Reported measurements

Task: give the experimental result for Tb(NiB)2 (C2/c).
Answer: unit cell a = 8.39 Å, b = 5.25 Å, c = 6.89 Å

Task: give the experimental result for Tm2Ir2O7 (Fd-3m, powder, pyrochlore, 300 K).
Answer: unit cell a = 10.14 Å

Task: give the experimental result for V0.994Fe0.006H2O3 (C2/c).
Answer: unit cell c = 5.96 Å

Task: give the experimental result for Cr2AlC (P63/mmc, powder).
Answer: unit cell a = 2.86 Å, c = 12.83 Å

Task: give the experimental result for HgS0.601Se0.399 (F-43m).
Answer: unit cell a = 5.95 Å

Task: give the experimental result for CaLaMnRuO6 (Pnma, 295 K).
Answer: unit cell a = 5.53 Å, b = 7.76 Å, c = 5.49 Å

Q: What unit cell has been measured for AlGa(CuTe2)2 (I-42d)?
A: a = 5.97 Å, c = 11.88 Å.

Q: What unit cell has been measured for SrAg2Ge2 (I4/mmm)?
A: a = 4.45 Å, c = 10.85 Å, 21.5 Å³ per atom.